Experimental results

By experiment, one obtains for SrZrO3 (Pnma, by nuclear magnetic resonance, for Sr) a field gradient asymmetry of 0.62.
Measurements on TaAs (I41md, at the Ta site, at 4.2 K, by nuclear quadrupole resonance, on powdered single crystals, for Ta) yield a field gradient asymmetry of 0.56.